ScPd2Sn is metallic, so its band gap is 0 eV.

The accepted value for the band gap of Bi2Pd(SeO3)4 is about 2.06 eV.